Cs2NaY0.997Ce0.003Br6
Band gap: 6.16 eV

YNbO4
Band gap: 4.4 eV

Rh3Si5Y2
Band gap: 0 eV

KYGeS4
Band gap: 3.15 eV

Ge2Y
Band gap: 0 eV

YVO4
Band gap: 3.7 eV